Measured properties

As measured, GaN (P63mc, film, wurtzite) is found to have an elastic constant C33 of 381 GPa.
YNi2B2C (I4/mmm, 300 K) was studied experimentally, and its elastic constant C33 equals 261 GPa.
As measured, Tl3AsSe3 (R3m) is found to have an elastic constant C33 of 37.2 GPa.
B5.6C (R-3m) was studied experimentally, and its elastic constant C33 equals 534.5 GPa.
As measured, Cr2O3 (R-3c) is found to have an elastic constant C33 of 362 GPa.
CuGeO3 (Pmma) was studied experimentally, and its elastic constant C33 equals 74 GPa.
As measured, Mn3Sn (P63/mmc, hexagonal kagome, antiferromagnetic, 300 K) is found to have an elastic constant C33 of 165.3 GPa.
TiSi2 (Fddd) was studied experimentally, and its elastic constant C33 equals 413.2 GPa.
As measured, URu2Si2 (I4/mmm, 20 K) is found to have an elastic constant C33 of 307.4 GPa.
As measured, GaS (P63/mmc, 295 K) is found to have an elastic constant C33 of 36 GPa.
Mn3Ge (P63/mmc, hexagonal kagome, antiferromagnetic, 300 K) was studied experimentally, and its elastic constant C33 equals 201.5 GPa.
Tm (P63/mmc) was studied experimentally, and its elastic constant C33 equals 81.5 GPa.